{"formula": "Cu2SO5 (C2/m, at 589 nm, middle principal value)", "source": "measured", "refractive index": 1.8}